formula	Néel temperature (measured) [K]
FeAs (Pnma, by neutron diffraction, on a single crystal)	69.6
BaMn2O3 (Immm, from the heat capacity, on a single crystal)	184
KUO3 (Pm-3m, roughly, by magnetic susceptibility)	17
CsMnCl3 (R-3m)	67
Nd (P63/mmc, where the hexagonal sites order)	19.9
LuNiO3 (Pnma, from susceptibility and specific heat, on a powder)	125
CeAu2Ge2 (I4/mmm, by thermal expansion)	15
CrSb (P63/mmc)	703
LaCrO3 (Pnma, roughly, from the magnetisation, on a polycrystal)	290
NaMnF3 (Pnma)	66
GdAgGe (P-62m, by magnetic susceptibility and heat capacity, on a single crystal)	20
NdPd3S4 (Pm-3n, from heat capacity and magnetic susceptibility)	2
GdPdBi (F-43m, from the heat capacity and magnetisation, on a single crystal)	13.2
Sr2YbRuO6 (P21/c, roughly, of the Ru moments, from magnetisation and heat capacity, on a polycrystal, for Ru)	44
FeI2 (P-3m1)	9.5
CeRu2Al10 (Cmcm, of the Ce moments, by muon spin relaxation, on a polycrystal, for Ce)	27
Cu2V2O7 (Fdd2, from the magnetisation, on a polycrystal)	35
Mn3P (I-4)	30
LiCrO2 (R-3m, roughly, by NMR, susceptibility and heat capacity, on a polycrystal)	62
BiCePt (F-43m)	1.1
Al2Pd5Pu (I4/mmm, by magnetisation, heat capacity and resistivity)	5.6
Al8Fe4U (I4/mmm, roughly, of the Fe moments, for Fe)	150
Cr2TeO6 (P42/mnm, roughly)	93
DyAgSb2 (P4/nmm, by magnetic susceptibility, on a single crystal)	9.4